The band gap of Ce2IrIn8 is 0 eV, as it is metallic.

For IrP2, Eg = 1.1 eV.